Reported measurements

Q: What unit cell has been measured for Al2NiO4 (Fd-3m, powder)?
A: a = 8.048 Å.

Task: give the experimental result for NaScP2O7 (P21/c, 293 K).
Answer: unit cell 13.09 Å³ per atom

Task: give the experimental result for PrPO4 (P21/c, powder).
Answer: unit cell b = 6.988 Å

Q: What unit cell has been measured for TbMgCo4 (F-43m, powder, 295 K)?
A: a = 7.076 Å.

Task: give the experimental result for FeH7C3SN2O2 (P-1, 273 K).
Answer: unit cell 11.21 Å³ per atom

Task: give the experimental result for NbO2 (I41/a).
Answer: unit cell a = 13.71 Å, c = 5.985 Å, 11.72 Å³ per atom

Q: What unit cell has been measured for LaNi2As2 (I4/mmm, tetragonal ThCr2Si2-type)?
A: c = 9.93 Å.

Task: give the experimental result for AgAsPbS3 (P21/c).
Answer: unit cell a = 5.985 Å

Task: give the experimental result for KPdPS4 (P42/mnm).
Answer: unit cell a = 8.534 Å, c = 10.559 Å

Q: What unit cell has been measured for CaMg2As2 (P-3m1)?
A: a = 4.34 Å, c = 7.13 Å, 23.26 Å³ per atom.

Task: give the experimental result for Nb4CoP (P4/mcc).
Answer: unit cell a = 6.118 Å, c = 4.996 Å, 15.58 Å³ per atom

Task: give the experimental result for PbI2 (P63mc, 8-layer polytype).
Answer: unit cell a = 4.557 Å

Q: What unit cell has been measured for MgTi2O4 (P41212, powder, tetragonal distorted spinel, 200 K)?
A: a = 6.013 Å, c = 8.47 Å.

Task: give the experimental result for YSi (Cmcm).
Answer: unit cell a = 4.251 Å, b = 10.526 Å, c = 3.826 Å

Q: What unit cell has been measured for SrP2Pt6 (Pa-3, 296 K)?
A: a = 8.474 Å, 16.90 Å³ per atom.

Task: give the experimental result for C24H16S2 (P21/c, 293 K).
Answer: unit cell a = 6.148 Å, b = 7.535 Å